Take the band gap of praseodymium orthochromite to be about 3.2 eV.

LaSbSe2O has a 1.0 eV band gap.

The valence and conduction bands of K3GeS3(OH)(H2O) are separated by around 3.7 eV.

Gd2InSbO7 exhibits a band gap of approximately 2.9 eV.

How wide is the band gap in praseodymium vanadate (PrVO4)? It's approximately 3.06 eV.

Bi3SbO7 possesses a band gap of 2.71 eV.